Band gap
- MnZn(GeN₂)₂: 2.6 eV
- MnCd₄Te₅: 1.72 eV
- ZnMn₂O₄: 1.7 eV
- IrMn₃: 0 eV